RbTiPO₅
Bandgap: 3.35 eV

TiOBr
Bandgap: 1.65 eV